The bandgap is 2.8 eV for tungsten(VI) dichloride dioxide and 2.16 eV for cesium hexachloroplatinate (Cs₂PtCl₆).